AsSBr's band gap is about 2.5 eV. BiOBr0.625I0.375 possesses a band gap of 1.84 eV. Consider Ce3Br(SiS4)2, which has a band gap of around 2.82 eV. How wide is the band gap in Ag6PS5Br? It's 1.95 eV. For LaBi2ClO4, the band gap is 2.79 eV. It takes 1.34 eV to lift an electron across the band gap of Sb0.4Bi0.6SeI. The accepted value for the band gap of Cs2BiAgBr6 is about 2.19 eV. The accepted value for the band gap of Bi2OS2 is 0.99 eV. Bi2Te1.5S1.5 is a narrow-gap material with a band gap of around 0.2 eV. Bi2O3 (α) has a 2.85 eV band gap.